Laboratory data

- MgTi2ZnO6 (R-3): unit cell (experimental) a = 5.06 Å, c = 13.89 Å
- TaAgSe2O7 (Cmcm, 293 K): unit cell (experimental) a = 10.79 Å, b = 7.83 Å, c = 7.27 Å, 14.0 Å³ per atom